The band gap in CsYbZnS3 amounts to approximately 2.61 eV.

BaGeOS2 is characterized by a band gap of around 4.43 eV.

ZnDy2S4's band gap is 3.1 eV.

The band gap of GdMo6S8 is 0 eV, as it is metallic.